How wide is the band gap in gallium tantalate? It's 4.61 eV.

For K7TaAs4, the band gap is 1.8 eV.